GaAs0.6P0.4 is known to have a band gap of 1.91 eV.

The band gap of CeGa2 is 0 eV, as it is metallic.

Ga3Zr5 is metallic, so its band gap is 0 eV.

The band gap in Ga0.6In0.4As amounts to about 0.9 eV.

Mn3Ga is a metal ($E_g$ = 0 eV).

For Co2FeGa, the band gap is zero.